| Crystal | Forbidden gap (eV) |
|---|---|
| Dy3GaS6 | 2.8 |
| Dy2O3 | 5.0 |
| DyV2BiO8 | 2.66 |
| Dy | 0 |
| CsCdDySe3 | 2.57 |
| RbEr2AsS7 | 2.42 |
| CdEr2S4 | 1.8 |
| CsZnErTe3 | 2.12 |
| Er | 0 |
| ErNi0.96Sb | 0.1 |